What is the band gap of KAg2PS4? It is around 2.92 eV.

K(NiS)2 is metallic, so its band gap is 0 eV.